Take the band gap of CuLaPbS₃ to be 1.5 eV.

Another example is ThSO, with a band gap of about 2.22 eV.

$E_g$(CuPS₃) = 2.2 eV.

The valence and conduction bands of Li₂TeS₃ are separated by approximately 1.95 eV.

KAgCdS₂ has a band gap of approximately 1.92 eV.

SnS1.88Se0.12's band gap is 2.01 eV.

MoWS₄'s band gap is approximately 1.4 eV.

The band gap of lead(II) sulfide (PbS) (0.41 eV) is narrower than that of Hg₇InS₆Cl₅ (2.54 eV).

The valence and conduction bands of Cu₃BiS₃ are separated by 1.2 eV.